Ta3PbS6
Band gap: 0 eV

Pb3.0SBr2.6I1.5
Band gap: 2.33 eV

In2S3
Band gap: 2.0 eV

CsBaAsS4
Band gap: 2.91 eV